Table 2. Forbidden gap of some solids
Material	$E_g$ (eV)
Tl₂GeSe₃	1.7
Na₂In₂GeSe₆	2.47
HfGe	0
GeS0.79Se0.21	1.49
Y₃Ru₄Ge₁₃	0
Li₂CdGeSe₄	2.5